Table 2. Band gap of some solids
Material	E_g (eV)
Nb3Br8	0.37
YbNbO4	4.9
LaNb3O9	3.22
La3Ga5.5Nb0.5O14	3.95
CaBi2Nb2O9	3.46
Nb3Ir	0